| Material | Eg (eV) |
|---|---|
| C₄H₈N₂O₃ | 4.95 |
| FeC₂(SN)₂ | 3.2 |